Sr2ZnGe2OS6 possesses a gap of approximately 3.3 eV.

The conduction band of Sr2V2Se3O13 lies about 2.96 eV above its valence band.

Strontium chloride (SrCl2) is an insulator with a gap of approximately 7.5 eV.

The valence and conduction bands of Sr2SnSe3F2 are separated by 2.24 eV.